UAsTe is a metallic conductor, and has no band gap.

It takes around 0.2 eV to lift an electron across the band gap of Bi2Te1.6S1.4.

The band gap in silver aluminium telluride (AgAlTe2) amounts to approximately 2.27 eV.

The band gap is 2.19 eV in rubidium hexabromotellurate (Rb2TeBr6), against 1.15 eV in Cd(InTe2)2.

Tantalum tetratelluride is a metal ($E_g$ = 0 eV).